Experiment gives CH3N2S (C2/c) a unit cell of 11.44 Å³ per atom.
Experiment gives Rb2ZnO2 (P21/c) a unit cell of 21.15 Å³ per atom.
Experiment gives TcOF4 (P63/m) a unit cell of a = 9 Å, c = 7.92 Å, 15.43 Å³ per atom.
Experiments find that PbO (P4/nmm, 300 K) has a unit cell of a = 3.978 Å, c = 5.026 Å, 19.88 Å³ per atom.
Experiments find that Gd2Pd2Pb (P4/mbm) has a unit cell of a = 7.783 Å, c = 3.721 Å, 22.54 Å³ per atom.
Experiment gives Sr2Cr3(AsO)2 (I4/mmm, powder, 4 K) a unit cell of a = 3.999 Å, c = 18.715 Å.
Experiments find that Rb2NbAgSe4 (Fddd) has a unit cell of a = 6.085 Å, b = 13.92 Å, c = 24.33 Å, 32.20 Å³ per atom.
Experiment gives BaHBrO (Pnma, powder, 295 K) a unit cell of a = 7.596 Å, b = 4.388 Å, c = 10.302 Å.
Experiments find that FeH4Cl2O2 (C2/m) has a unit cell of 12.06 Å³ per atom.
Experiments find that FeSe (P4/nmm, tetragonal P4/nmm, 300 K) has a unit cell of a = 3.771 Å, c = 5.52 Å.
Experiments find that RbMnF4 (P21/c, powder, 288 K) has a unit cell of c = 7.812 Å.
Experiments find that MgV2O4 (I-4m2, powder, tetragonal distorted spinel, 6 K) has a unit cell of a = 5.96 Å, c = 8.379 Å.
Experiment gives Ti0.9375Ga0.0625O2 (I41/amd, nanostructure) a unit cell of a = 3.783 Å, c = 9.444 Å.
Experiment gives Ce2Zn3Ge6 (Cmcm, 293 K) a unit cell of a = 5.95 Å, b = 24.761 Å, c = 5.948 Å, 19.92 Å³ per atom.
Experiments find that SmMgGa (P-62m) has a unit cell of a = 7.376 Å, c = 4.475 Å, 23.43 Å³ per atom.
Experiment gives K3Ga2P3O12 (Pna21, 293 K) a unit cell of a = 8.671 Å, b = 17.011 Å, c = 8.389 Å, 15.47 Å³ per atom.
Experiments find that KCl0.15Br0.85 (Fm-3m) has a unit cell of a = 6.551 Å.
Experiments find that C4H9O2NS (P-1, 135 K) has a unit cell of 8.78 Å³ per atom.
Experiment gives C4H12Cl2PtS2 (P21/c, 295 K) a unit cell of a = 8.464 Å.
Experiment gives Tm (P63/mmc) a unit cell of a = 3.538 Å, c = 5.555 Å, 30.10 Å³ per atom.
Experiments find that N6SO2 (C2/c, 150 K) has a unit cell of 14.70 Å³ per atom.
Experiments find that Sr2Mn2O5 (Pbam) has a unit cell of a = 5.523 Å, b = 10.761 Å, c = 3.811 Å, 12.58 Å³ per atom.
Experiment gives C20H13Br2P (P-1, 170 K) a unit cell of a = 9.481 Å, b = 10.101 Å, c = 10.694 Å.
Experiments find that LiAuF4 (C2/c) has a unit cell of 12.22 Å³ per atom.